The band gap is 0 eV for NbPbS3, 2.3 eV for Nb2SnO6, 1.0 eV for NbI5, 4.8 eV for ScNbO4, 3.85 eV for CsLa2Ti2NbO10, 2.72 eV for Pb3Nb2O8, 0 eV for Hf0.75Nb0.25, 3.9 eV for La3NbO7, 0 eV for CoNb4Si and 0 eV for Nb3Be.